| Material | Band gap (eV) |
|---|---|
| CdIn2Se4 (α) | 1.51 |
| Zn5CdSe6 | 2.43 |
| Cd0.56Mg0.44Se | 2.7 |
| MnCd4Te5 | 1.72 |
| Cd0.877Zn0.123Te | 1.58 |
| Cd0.97Be0.03Te | 1.61 |